formula & method & value [1e-2 A/GPa] \\
\hline
AlHO2 (Pmn21, powder): Pressure slope of the O...O distance across the hydrogen bond in the 74% deuterated crystal, linear fit over 0 to 9.2 GPa (negative: shortens from 2.562 A) & experiment & -1.23 \\